Ta₅Ge₃ is a metallic conductor, and has no band gap. The band gap in CuGe₂P₃ amounts to 0.9 eV. Take the band gap of Cu0.735Ga0.71Ge0.285S2 to be 2.11 eV. Hf₃Ge is a metal, with no band gap. It takes 2.8 eV to lift an electron across the band gap of silver gallium germanium sulfide. Germanium disulphide (GeS₂) exhibits a band gap of about 3.4 eV.